Researchers measured Zr0.498Hf0.502SiO4 (I41/amd) and found that its unit cell is a = 6.588 Å, c = 5.972 Å.
When Zn(ReO4)2 (P-3m1, 295 K) is measured, the unit cell is a = 5.731 Å.